Table 3. Gap of some solids
Material	$E_g$ (eV)
Sr₃GeOS₄	4.1
Mg(ScS₂)₂	3.0